PbMo₆Se₈ is a metal (Eg = 0 eV).

ErMo₆Se₈ has no energy gap: it is a metal.

MoB₂ has an energy gap of 0 eV. It is a metal.

The energy gap in CdMoTeO₆ amounts to approximately 3.59 eV.

Mo₃Ge is a metal (Eg = 0 eV).

What is the energy gap of Bi₂Mo₂O₉? It is approximately 3.1 eV.